Gap
- Bi3SbO7: 2.71 eV
- La2CrO6: 2.39 eV
- Bi4Cl3IO4: 2.24 eV
- YAl3(BO3)4: 7.5 eV
- BaLa4Ti4O15: 3.85 eV
- CsSc(SeO3)2: 5.2 eV